Experiments find that Nd4Mn1.55Ag1.25Ge4 (C2/m, 296 K) has a unit cell of a = 16.281 Å, b = 4.347 Å, c = 7.319 Å.
Experiment gives Cs2PbCl6 (Fm-3m) a unit cell of a = 10.415 Å.
Experiment gives CdPd (P4/mmm) a unit cell of a = 3.028 Å, c = 3.631 Å, 16.64 Å³ per atom.
Experiment gives TbSi2Ru2 (I4/mmm) a unit cell of a = 4.156 Å, c = 9.573 Å, 16.53 Å³ per atom.